E_g(Sb0.4Bi0.6SeI) = 1.34 eV. With a band gap of approximately 4.1 eV, Tm(IO3)3 is a wide-gap material. ZnI2 is a wide-gap material with a band gap of 4.75 eV. How wide is the band gap in LiIn(IO3)4? It's 4.27 eV. The band gap in SnSe0.67S0.3I0.03 amounts to about 0.97 eV. For Zn(IO3)2, E_g = 3.9 eV. The band gap in Rb2Au2I6 amounts to 1.11 eV. CsI3 is characterized by a band gap of around 1.79 eV. AgH3C4IN has a 2.92 eV band gap. Pb3.0SBr1.2I2.8 is known to have a band gap of approximately 2.26 eV.